Table 7. Band gap of some solids
Material	E_g (eV)
Ge0.914Sn0.086	0.59
K₂SnAs₂S₆	1.89
SnWO₄ (α)	1.7
Sn (white)	0
ZnCu1.6Ag0.4SnSe4	0.95
lanthanum stannate	4.5